Reported measurements

composition, source, unit cell
"TcH3C2Cl2O2 (P-1, 100 K)", lab-measured, 13.8 Å³ per atom